With a bandgap of around 3.63 eV, SrZnGeS4 is a wide-gap material.

Cs3ZnI5 has a bandgap of 4.33 eV.

What is the bandgap of Ag5Zn8? It has none, as it is a metal.

Zn2NCl exhibits a bandgap of about 3.21 eV.

ZnF2 is known to have a bandgap of about 7.0 eV.

The conduction band of K2Zn3Se4 lies 3.0 eV above its valence band.